ReSi2's band gap is 0.13 eV. BaSiN2's band gap is around 4.1 eV.